The bandgap of UO2 is 2.1 eV.

Another example is Nb8Cu2O21, with a bandgap of 1.65 eV.

The accepted value for the bandgap of GaInO3 is 3.3 eV.

Pb3O4 possesses a bandgap of 2.14 eV.

In2O3(ZnO)3 is a semiconductor with a bandgap of 2.6 eV.

The valence and conduction bands of BaO are separated by 4.0 eV.